What is the forbidden gap of Sm(FeGe)2? It has none, as it is a metal. BaFe2As2 is a metal ($E_g$ = 0 eV). For CaFe4Sb12, the forbidden gap is zero. FeSb2Te is known to have a forbidden gap of approximately 0.27 eV.